Reported measurements

NaBi (P4/mmm, roughly, between Bi and NaBi, on inserting sodium, by electrochemical cycling, for Na) by measurement -> electrode voltage 0.67 V